Measured properties

- CaCuAs (P63/mmc, powder): unit cell (lab-measured) a = 4.19 Å
- BH2C3O2 (Pbca, 150 K): unit cell (lab-measured) a = 5.27 Å, b = 12.23 Å, c = 10.42 Å, 10.5 Å³ per atom
- SrTi0.67Zr0.33O3 (Pm-3m): unit cell (lab-measured) a = 3.96 Å
- YFe4Cu3O12 (Pn-3, 100 K): unit cell (lab-measured) a = 7.29 Å, 9.7 Å³ per atom
- Lu6ReO12 (R-3, Pr7O12 structure type, hexagonal setting, 300 K): unit cell (lab-measured) a = 9.62 Å, c = 9.13 Å
- Ba3Sc2O5Ag2Se2 (I4/mmm, powder, layered 32522 type): unit cell (lab-measured) a = 4.22 Å, c = 28.66 Å
- LiTe3 (P-3c1): unit cell (lab-measured) a = 8.71 Å, c = 21.35 Å, 29.2 Å³ per atom
- La1.2Sr0.8InO4.11 (Pbca, K2NiF4-type layered perovskite, orthorhombic, Pbca setting, 300 K): unit cell (lab-measured) a = 12.61 Å
- EuAl3Si (I4/mmm, BaAl4-type tetragonal, Al/Si disordered on 4e, 300 K): unit cell (lab-measured) a = 4.41 Å, c = 10.85 Å
- NdGa3B4O12 (R32): unit cell (lab-measured) a = 9.5 Å, c = 7.5 Å, 9.8 Å³ per atom
- CeSiRh2 (Cmcm): unit cell (lab-measured) a = 4.04 Å, b = 17.73 Å, c = 4.07 Å, 18.2 Å³ per atom
- Ga2Te3H6O12 (R3c, 295 K): unit cell (lab-measured) a = 9.54 Å, c = 20.35 Å, 11.6 Å³ per atom
- AgSbS2 (C2/c): unit cell (lab-measured) 23.2 Å³ per atom
- H4C3O2 (Ibam, 125 K): unit cell (lab-measured) a = 9.95 Å, b = 11.77 Å, c = 6.21 Å, 10.1 Å³ per atom
- RbCuCl3 (Pbcn): unit cell (lab-measured) a = 6.97 Å, b = 11.93 Å, c = 6.16 Å, 25.6 Å³ per atom
- PrFe4Cu3O12 (Im-3, 300 K): unit cell (lab-measured) a = 7.4 Å, 10.1 Å³ per atom
- In5S5Cl (P21/m): unit cell (lab-measured) 23.7 Å³ per atom
- La0.23Y1.77Ni6.50Mn0.34Al0.16 (P63/mmc, hexagonal Ce2Ni7-type): unit cell (lab-measured) a = 5 Å, c = 24.32 Å
- SiH12C4N2F6 (C2/c, 293 K): unit cell (lab-measured) 8.9 Å³ per atom
- LaRhPb (P-62m): unit cell (lab-measured) a = 7.69 Å
- YZnCuAs2 (P-3m1): unit cell (lab-measured) c = 6.69 Å
- Eu0.96Fe4Sb11.94 (Im-3): unit cell (lab-measured) a = 9.17 Å
- C5H11N2O5 (C2, 130 K): unit cell (lab-measured) 8.7 Å³ per atom
- Al3CoFeNi (Pm-3m): unit cell (lab-measured) a = 2.87 Å